The band-gap energy is 2.36 eV for ZnS0.5Te0.5, 3.44 eV for InPS4, 1.59 eV for Pb19As26S58, 1.3 eV for BaCoSO, 1.49 eV for GeS0.79Se0.21, 1.5 eV for Pb5Sb8S17, 2.56 eV for Ce6Si4S17, 2.08 eV for CuGaSSe, 0 eV for TmMo6S8 and 3.02 eV for CsGaSnS4.